Ga0.5In0.5As exhibits a band gap of around 0.72 eV.

Ga0.938In0.062As0.059Sb0.941 is characterized by a band gap of around 0.64 eV.

The band gap in CoAs2 amounts to 0.35 eV.

CaRbFe4As4 is a metal, with no band gap.

NdCoAsO has no band gap: it is a metal.

BaCsFe4As4 is metallic, so its band gap is 0 eV.